Band gap
- SnS1.62Se0.38: 1.79 eV
- Ba(CuSe)2: 1.63 eV
- GeS0.79Se0.21: 1.49 eV
- LaFS0.25Se0.75: 2.28 eV
- CdIn2Se4 (α): 1.51 eV
- BaBiSe3: 0.9 eV